Band gap
- BiCuSO: 1.07 eV
- BiGaTeO6: 3.49 eV
- dibismuth tritelluride: 0.15 eV
- Mg3Sb1.1Bi0.9: 0.24 eV
- Bi6Fe2Ti3O18: 2.5 eV
- TmV2BiO8: 2.61 eV